| Material | $E_g$ (eV) |
|---|---|
| Cu₂PbO₂ | 1.7 |
| Ba₂ZnCu₂(SeO)₂ | 2.22 |
| Cu₂BaSnSe₂S₂ | 1.63 |
| CuAlBr₄ | 4.39 |
| YCuOSe | 2.58 |
| Rb₃Cu₈Se₆ | 0 |
| Ti0.995Cu0.005O2 | 3.17 |
| CsCuPSe₃ | 2.44 |
| Ba₂Cd₂Cu₂S₅ | 2.21 |
| Cu₂ZnSiTe₄ | 1.47 |